Ba3LaNb3O12
Bandgap: 4.07 eV

Ba2MnO2Ag1.86Se2
Bandgap: 1.18 eV

Ba2Sb2O2S3
Bandgap: 2.78 eV

BaAu2S2
Bandgap: 2.49 eV

BaCoSO
Bandgap: 1.3 eV

barium digermanide
Bandgap: 1.0 eV

BaCuSeF
Bandgap: 3.0 eV

BaHf0.176Zr0.824S3
Bandgap: 1.88 eV

barium triselenide
Bandgap: 1.6 eV

Ba2CdTeO6
Bandgap: 3.3 eV